Reported measurements

compound & method & value [K] \\
\hline
CoSn (P6/mmm): Néel temperature of A-type antiferromagnetic order (moments along c) when 55% of the Co in CoSn is replaced by Fe; pure CoSn does not order & experiment & 140 \\
NaNbO3 (Pm-3m, powder): Ordering temperature of the antiphase (R-point) octahedral tilts in NaNbO3: the orthorhombic Cmcm phase lies below it and turns into tetragonal P4/mbm above it on heating, on the way to cubic Pm-3m & experiment & 865 \\
Sb2Te3 (R-3m, film): Ferromagnetic Curie temperature of Sb1.74Cr0.26Te3 (easy axis along c) & experiment & 65 \\
Co (Fm-3m, 28-layer polytype): Temperature at which cobalt starts to transform from fcc to hcp on cooling (Ms), extrapolated to zero cooling rate. hcp is the phase stable below the transition & experiment & 671.4 \\
Co4N (Pm-3m): Spin-glass freezing temperature T0 (from the frequency dependence of the ac susceptibility) of antiperovskite SnNCo3, i.e. Co4N with one Co in four replaced by Sn & experiment & 2.705 \\
SnTe (Fm-3m): Temperature of the length anomaly in the measured thermal expansion that marks the change from rocksalt (above) to polar rhombohedral R3m (below); approximate & experiment & 85 \\
LaGaO3 (R-3c, powder): Temperature of the orthorhombic (Pnma) to rhombohedral (R-3c) transition with 0.1% of La replaced by Eu; it rises with Eu content from about 418 K in pure LaGaO3 (DSC value in the paper's results section; its conclusion gives 456 K instead) & experiment & 428 \\
BaRuO3 (P63/mmc, 6-layer polytype, polycrystal): Spin-glass-like freezing temperature (approximate; no long-range magnetic order down to 2 K) of 6H BaRuO3 with 35% of the Ru replaced by Fe & experiment & 25 \\
FeBr2 (P-3m1): Exchange constant J1/kB between nearest-neighbour Fe spins within a layer, from a fit of measured spin waves with three in-layer neighbour shells; effective S = 1, energy per pair -J(SxSx + SySy + SzSz/0.78), so positive favours parallel spins & experiment & 4.8 \\
Mn2AlB2 (Cmmm): Curie temperature (ferromagnetic order) with all of the Mn replaced by Fe (Fe2AlB2) & experiment & 275 \\
Cr2CdS4 (Fd-3m): Curie temperature (second-order transition to ferromagnetic-type order) of CdCr2S4 with 20% of the Cd replaced by Cu, Cd0.8Cu0.2Cr2S4; the value itself, not a shift & experiment & 86 \\
Zn(CrS2)2 (Fd-3m, powder): Temperature of the second, first-order magnetic transition of ZnCr2S4, below which commensurate collinear antiferromagnetic order coexists with the helical order & experiment & 8 \\
W (Im-3m): Eutectoid (monotectoid) temperature of W-Ti alloys: on cooling below it, the Ti-rich bcc solid solution with about 9% W (91% of W replaced by Ti) decomposes into hcp Ti and W-rich bcc & experiment & 1013 \\
BaTiO3 (Amm2, powder): Temperature of the ferroelectric rhombohedral to ferroelectric orthorhombic (Amm2) transition of BaTiO3 with 32% of Ba replaced by Sr; it falls as Sr is added & experiment & 176 \\
Al2CuO4 (Fd-3m, powder): Spin-glass transition temperature (zero-frequency limit of the ac susceptibility peak) with 80% of the Al in CuAl2O4 replaced by Ga, up from 1.82 K with none & experiment & 2.52 \\
CrAu4 (I4/m): Néel temperature of chemically ordered CrAu4 (approximate): the Cr spins order antiferromagnetically, not ferromagnetically, below it & experiment & 380 \\
LiNiO2 (R-3m, powder): Approximate temperature of cooperative collinear Jahn-Teller ordering in ion-exchanged LiNiO2: monoclinic C2/m below it and rhombohedral R-3m above it, with an apparently second-order transition & experiment & 400 \\
Sb2Te3 (R-3m): Ferromagnetic Curie temperature of Sb1.905Cr0.095Te3 (easy axis along c) & experiment & 20 \\
SrFeO3 (Pm-3m): Spin-glass transition temperature with two thirds of the Fe in SrFeO3 replaced by Mn (cubic, oxygen-deficient sample) & experiment & 5 \\
MnSi (P213): Helimagnetic ordering temperature under a hydrostatic pressure of 1.08 GPa (about 30 K at ambient pressure) & experiment & 13.85 \\
Sm(MnSi)2 (I4/mmm): Neel temperature (antiferromagnetic order of the Mn moments) with 60% of Si replaced by Ge, down from 432 K for SmMn2Si2 in the same study & experiment & 371 \\
CeIn5Rh (P4/mmm): Approximate Néel temperature of the coexisting commensurate (1/2, 1/2, 1/2) and incommensurate (1/2, 1/2, 0.416) antiferromagnetic orders with 70% of Rh replaced by Co (3.8 K, helical, undoped) & experiment & 2.9 \\
La(MnGe)2 (I4/mmm): Curie temperature (antiferromagnet to canted ferromagnet on cooling) of LaMn1.625Fe0.375Ge2, with 18.75% of the Mn replaced by Fe & experiment & 200 \\
NbTe2 (C2/m): Lower bound on the temperature of any change from monoclinic 1T'' (C2/m) to undistorted octahedral 1T NbTe2: thermal analysis on heating showed no such transition up to the onset of decomposition, at about this temperature & experiment & 800 \\
MnNi (Pm-3m, polycrystal): Martensite start temperature, at which the cubic phase begins to turn into monoclinic 10M martensite on cooling, in Ni50Mn35In15 (about 30% of the Mn of NiMn replaced by In); down from 760 K at 5 at.% In & experiment & 309 \\
RbCl (Fm-3m): Melting temperature of rocksalt RbCl under a hydrostatic pressure of 7790 bar (0.779 GPa), at the best-fit triple point with the liquid and the CsCl-type phase; pressure raises it from 993.45 K at 1 bar & experiment & 1134 \\
SnPSe3 (P21/c, 280.05 K): Ferroelectric ordering temperature (paraelectric P21/c phase lost on cooling) of SnPSe3 with 70% of the Se replaced by S, just on the Se-rich side of the Lifshitz point; it rises with S content & experiment & 280.05 \\
SiNi (Pnma): Congruent melting temperature of MnP-type NiSi at a pressure of 5.5 ± 1.7 GPa (±50 K; the source takes 1275 K at ambient pressure) & experiment & 1443 \\
Mn3(SiTe3)2 (P-31c): Ferrimagnetic ordering temperature of Mn3Si2Te6 at a hydrostatic pressure of 10.8 GPa, having risen linearly from about 75 K at ambient pressure & experiment & 257 \\
MnSiN2 (Pna21, powder): Néel temperature of MnSiN2, below which the Mn spins order as a collinear G-type antiferromagnet (each Mn antiparallel to its nearest Mn neighbours, spins along c) & experiment & 443 \\
Zr(MnGe)6 (P6/mmm, powder): Approximate temperature below which the collinear + - - + antiferromagnet (ferromagnetic Mn planes, moments along c) becomes a double-cone antiferromagnet with a small incommensurate helical in-plane component & experiment & 50 \\
CdP2 (P43212): Transition temperature at ambient pressure between orthorhombic alpha-CdP2 (Pna21, the low-temperature form) and tetragonal beta-CdP2 (P41212 or its mirror image P43212), which is stable above it & experiment & 693 \\